formula	Debye temperature (measured) [K]
ThIrGe (Pnma, ceramic, TiNiSi-type orthorhombic, calorimetric)	275
ThIr (Cmcm, orthorhombic, calorimetric)	177
LaIrGe3 (I4mm, powder, BaNiSn3-type tetragonal, calorimetric)	250
CaMgSi2O6 (C2/c, elastic)	668
SrAgSb (P63/mmc, polycrystal, elastic)	243
FeSb3 (Im-3, film, skutterudite, elastic)	245
LiF (Fm-3m, elastic, 300 K)	701
RbCl (Fm-3m, from elastic constants at 4.2 K)	169